| Compound | Band gap (eV) |
|---|---|
| lithium zinc thiophosphate | 3.38 |
| lithium aluminum selenide (LiAlSe₂) | 3.6 |
| LiEuAsS₃ | 2.0 |
| trilithium vanadate (Li₃VO₄) | 3.87 |
| LiNb0.75Ta0.25O3 | 4.1 |
| Li₅GaSe₄ | 3.2 |
| Hg₃Li | 0 |
| lithia | 8.0 |
| Li₂SnS₃ | 2.38 |
| lithium aluminide (LiAl) | 0 |